Table 3. Bandgap of some solids
Material	Eg (eV)
Cu9Al4	0
CsCuCe2S6	2.0